Band gap
- BaLa2Ti3O10: 3.33 eV
- La2O3: 6.0 eV
- LaAlGe: 0 eV
- LaZn11: 0 eV
- LaMg3: 0 eV
- LaBe13: 0 eV
- LaSi10: 0 eV
- LiLa3SnS7: 2.4 eV
- La2C2I2: 0 eV
- LaNi4Cu: 0 eV